The band gap is 2.4 eV for Cu(OH)Cl, 1.88 eV for Ca5Sb2(NH)2, 5.06 eV for NaH4C3N3O4 and 1.4 eV for C26H16.